What is the band gap of platinum? It has none, as it is a metal. SmPt2Si2 is a metal, with no band gap. SrPt2 is a metal (E_g = 0 eV). Pt3In2 is a metal, with no band gap.